[experimental] Pd (Fm-3m, 295 K): Ti content up to which the room-temperature lattice spacing of fcc Pd contracts progressively as Ti is added; from there to 14.5% Ti the spacing stays constant: value = 7 % Ti